LiEuAsS3
Band gap: 2.0 eV

HgEuGeSe4
Band gap: 1.97 eV